InCuO2 (R-3m, 3-layer polytype, powder) by measurement -> highest zone-centre phonon 678 cm⁻¹
CoSi (P213) by measurement -> highest zone-centre phonon 420 cm⁻¹
CuO (C2/c, film, monoclinic tenorite) by measurement -> highest zone-centre phonon 627 cm⁻¹
NaAgC2 (P4/mmm, powder) by measurement -> highest zone-centre phonon 1965 cm⁻¹
Na3AuSe8 (C2/c, powder) by measurement -> highest zone-centre phonon 259 cm⁻¹
BaSe (Fm-3m) by measurement -> highest zone-centre phonon 100 cm⁻¹
Cs2AgBiCl6 (Fm-3m) by measurement -> highest zone-centre phonon 280 cm⁻¹
UB12 (Fm-3m) by measurement -> highest zone-centre phonon 1088 cm⁻¹
Cs2AgSbCl6 (Fm-3m, powder) by measurement -> highest zone-centre phonon 288 cm⁻¹
InGaP2 (F-43m) by measurement -> highest zone-centre phonon 372 cm⁻¹
Ga2O3 (C2/m, beta, monoclinic, 293 K) by measurement -> highest zone-centre phonon 767.3 cm⁻¹
FeCr2S4 (Fd-3m, cubic spinel) by measurement -> highest zone-centre phonon 380 cm⁻¹